Values from experiment

- CdSbS2Br (C2/m, 293 K): unit cell (experimental) 24.56 Å³ per atom
- BaMgF4 (Cmc21, 200 K): unit cell (experimental) a = 4.124 Å, b = 14.501 Å, c = 5.817 Å, 14.50 Å³ per atom
- Ca2CuB2H12O12 (P-1, 298 K): unit cell (experimental) 8.40 Å³ per atom
- TaFeGa (P63/mmc): unit cell (experimental) a = 4.945 Å
- Rb2Ag4Pd3N12O24 (P21/c): unit cell (experimental) 14.32 Å³ per atom
- CaFe0.68Rh1.32Si2 (I4/mmm, 293 K): unit cell (experimental) a = 4.061 Å, c = 9.937 Å
- PtC6O8N6H20 (P-1, 100 K): unit cell (experimental) 9.38 Å³ per atom
- C (Fd-3m, diamond): unit cell (experimental) a = 3.567 Å